Measured properties

By experiment, one obtains for KCN (Pmmn, powder, 5 K) a unit cell of c = 5.26 Å.
By experiment, one obtains for YbAgO2 (R-3m) a unit cell of a = 3.37 Å, c = 18.21 Å, 14.9 Å³ per atom.